Table 7. Band gap of some solids
Material	E_g (eV)
LaRhSb	0
LaSi5	0
LaRuSi3	0
lanthanum metal (La)	0